E_g(In2FeS3.6Se0.4) = 1.33 eV.

InSb₂Se₄Br has a band gap of around 1.35 eV.

In₂FeS₄ is characterized by a band gap of around 1.38 eV.

E_g(In1.2Ga0.8HgSe4) = 1.79 eV.

CuIn₅Te₈ is a semiconductor with a band gap of around 0.94 eV.

CdAlInS₄ is a wide-gap material with a band gap of about 3.2 eV.